NaZrCuS₃ is a semiconductor. Its band gap is 1.4 eV. The band gap is 1.7 eV in Eu₂CuO₄, against 0.6 eV in YCuTe₂. LiCu₃TiTe₄ (E_g = 1.34 eV) is a semiconductor. The accepted value for the band gap of Cu2.07Zn1.06Ge0.86Si0.10Se4 is around 1.36 eV. The band gap in CuAlS₂ amounts to around 3.5 eV.